Reported measurements

- LaSrCrO4 (I4/mmm, tetragonal K2NiF4-type layered perovskite, for Cr, 4 K): ordered moment (measured) 2.25 μB
- GdMn6Sn6 (P6/mmm, for Gd): ordered moment (measured) 6.5 μB
- Ni2Mo3O8 (P63mc, hexagonal, polar honeycomb M2Mo3O8 type, for Ni, 2 K): ordered moment (measured) 1.1 μB
- NdFe3(BO3)4 (R32, trigonal huntite-type, for Fe, 5 K): ordered moment (measured) 4.22 μB